Eg(MgTi(NiSb)₂) = 0.22 eV. RuSbTe is known to have a band gap of 0.5 eV. The band gap in Ag₅SbS₄ amounts to around 1.6 eV. What is the band gap of MnSb₂Se₄? It is 0.31 eV. GaAs0.5Sb0.5 has a band gap of 0.81 eV. Nb₅Sb₄ is a metal (Eg = 0 eV). NaSb's band gap is 0.82 eV. Another example is Cu₃SbSe₄, with a band gap of 0.31 eV. Sn₂SbS₂I₃ is characterized by a band gap of about 1.5 eV. InSb₂S₄Cl is a semiconductor with a band gap of 1.8 eV.